Ga0.75In0.25Sb is a semiconductor. Its band gap is about 0.5 eV. The conduction band of AGGS lies 2.8 eV above its valence band. The accepted value for the band gap of Ga4Pb4GeS12 is about 2.35 eV. UCoGa5 is a metallic conductor, and has no band gap. The band gap in LiBa2GaS4 amounts to about 3.54 eV. Bi2Ga4O9 possesses a band gap of around 2.75 eV. Copper gallium telluride (CuGaTe2) is a semiconductor. Its band gap is approximately 1.23 eV. In0.93Ga0.07As is known to have a band gap of 0.48 eV. Gallium monoselenide (GaSe) has a band gap of 2.05 eV. For lanthanum gallium oxide (LaGaO3), the band gap is approximately 4.4 eV.